{"formula": "BaMg(CO3)2 (R-3m)", "source": "experimental", "unit cell": "a = 5.022 Å, c = 16.752 Å"}
{"formula": "Ga2Pd5 (Pnma)", "source": "experimental", "unit cell": "a = 5.485 Å, b = 4.083 Å, c = 18.369 Å, 14.69 Å³ per atom"}
{"formula": "ErAs (Fm-3m)", "source": "experimental", "unit cell": "a = 5.732 Å, 23.54 Å³ per atom"}
{"formula": "Ag2Bi2S3Cl2 (P-1)", "source": "experimental", "unit cell": "23.71 Å³ per atom"}
{"formula": "Cs2SnCl6 (Fm-3m)", "source": "experimental", "unit cell": "a = 10.347 Å, 30.77 Å³ per atom"}
{"formula": "Gd2Se2O (Pnma, 153 K)", "source": "experimental", "unit cell": "a = 16.05 Å, b = 3.938 Å, c = 7.031 Å, 22.22 Å³ per atom"}
{"formula": "H12PtC4S2Br4 (P21/c, 100 K)", "source": "experimental", "unit cell": "13.75 Å³ per atom"}
{"formula": "Au0.90Fe0.10 (Fm-3m, 300 K)", "source": "experimental", "unit cell": "a = 4.056 Å"}
{"formula": "BaHgO2 (R-3m, powder)", "source": "experimental", "unit cell": "a = 4.099 Å, c = 19.355 Å"}
{"formula": "GdCo4.5Ni0.5 (P6/mmm)", "source": "experimental", "unit cell": "a = 4.968 Å, c = 3.979 Å"}
{"formula": "ScV0.7P0.3O4 (I41/amd)", "source": "experimental", "unit cell": "a = 6.711 Å, c = 6.012 Å"}
{"formula": "Cu3Sn (Cmcm, 293 K)", "source": "experimental", "unit cell": "a = 5.52 Å, b = 38.239 Å, c = 4.332 Å, 14.29 Å³ per atom"}
{"formula": "Pd0.97Te0.83Sn0.20 (P63/mmc)", "source": "experimental", "unit cell": "a = 4.119 Å, c = 5.637 Å"}
{"formula": "KC4O6N3H2 (P21/c, 199 K)", "source": "experimental", "unit cell": "13.24 Å³ per atom"}
{"formula": "LaSO (Cmce)", "source": "experimental", "unit cell": "a = 13.215 Å, b = 5.943 Å, c = 5.938 Å, 19.43 Å³ per atom"}
{"formula": "Co5PB2 (I4/mcm, powder)", "source": "experimental", "unit cell": "a = 5.42 Å, c = 10.2 Å"}